TlNi2Se2 has a forbidden gap of 0 eV. It is a metal.

CeNi2Si2 is metallic, so its forbidden gap is 0 eV.

For ZrNiSn, the forbidden gap is 0.46 eV.

What is the forbidden gap of YbNi2? It has none, as it is a metal.

The conduction band of ScNiSb lies 0.38 eV above its valence band.

Cu0.8Ni0.2 is a metal, with no forbidden gap.